PrRu4As12 has no band gap: it is a metal. Pr2TeO2 has a band gap of 2.6 eV. BaPrCuS3 has a 2.1 eV band gap. It takes 3.21 eV to lift an electron across the band gap of Lu0.5Pr0.5VO4.